Reported measurements

Zn(RhO2)2 (Fd-3m, film) by measurement -> unit cell a = 8.489 Å
SnS0.3Se0.7 (Pnma) by measurement -> unit cell a = 11.401 Å, b = 4.096 Å, c = 4.413 Å
CsCNO (I4/mcm, 253 K) by measurement -> unit cell a = 6.519 Å, c = 7.994 Å
Sr0.67Ca0.33Co2Ge2 (I4/mmm) by measurement -> unit cell a = 4.043 Å, c = 10.497 Å